Some typical values of the band gap are 2.7 eV for niobium pentachloride (NbCl5), 1.35 eV for Cs2WO1.3Cl4.7, 1.2 eV for CuTe2Cl, 4.4 eV for mercuric chloride (HgCl2), 8.0 eV for potassium chlorate and 0.9 eV for Rb4CuSb2Cl12.